Bandgap
- Nb3Br8: 0.37 eV
- CsSnCl0.3Br2.7: 1.87 eV
- BiOBr: 2.75 eV
- ScBr3: 3.5 eV
- Cs2SnI3Br3: 1.43 eV
- Tl2TeBr6: 2.06 eV